K2BaP2S6 has an energy gap of approximately 4.1 eV. The energy gap of KIO3 is around 4.02 eV. The energy gap of KBiSe2 (alloy) is 0.84 eV. KHfCuSe3 has a 1.3 eV energy gap.